Table 1. Band-gap energy of some solids
Material	E_g (eV)
Cs2NaVCl6	2.64
Ba2V2O7	3.09